Gadolinium sesquisulfide's band gap is approximately 2.55 eV.

The valence and conduction bands of Gd₂CCl₂ are separated by around 0.39 eV.

For gadolinium orthoniobate, the band gap is approximately 4.93 eV.

Gadolinium disilicide is a metallic conductor, and has no band gap.

For GGG, E_g = 5.7 eV.

Gd₄O₄Se₃ is a semiconductor whose band gap is 1.46 eV.